Table 9. Band gap of some solids
Material	$E_g$ (eV)
Mg3(VO4)2	3.85
BaLa4Ti4O15	3.85
Eu2SiO4	2.5
Co0.6Zn0.4Fe2O4	1.32